KCu₄Se₃ has no gap: it is a metal. KInSn₂S₆ possesses a gap of 2.17 eV. With a gap of 1.26 eV, KBi₃S₅ is a semiconductor. What is the gap of K₃Cu₃Th₂S₇? It is 2.49 eV.